The band gap of TeI (α) is around 1.32 eV. Eg(LiIO3) = 4.37 eV. Co(IO3)2 is known to have a band gap of around 3.7 eV. Ba1.764H2.529I's band gap is 3.1 eV.